Ba3FeS4Cl exhibits a band gap of around 1.65 eV.

The accepted value for the band gap of FeNiSb6 is approximately 0.16 eV.

TlFeSe2 is a semiconductor with a band gap of about 0.68 eV.

The band gap in iron diarsenide amounts to approximately 0.2 eV.

PbFe2Te4 possesses a band gap of 0.55 eV.

How wide is the band gap in copper iron disulfide (CuFeS2)? It's approximately 0.53 eV.